Table 7. Forbidden gap of some solids
Material	$E_g$ (eV)
KSnSb	0.54
Tl3SbS3	1.8